CsCu5S3 is a semiconductor with a band gap of about 1.41 eV. For K2Cr3As3, the band gap is zero. CrO3 (E_g = 2.0 eV) is a semiconductor. What is the band gap of GdCrO3? It is around 3.21 eV. The accepted value for the band gap of CrOCl is 2.8 eV. What is the band gap of Cr3Ru? It has none, as it is a metal.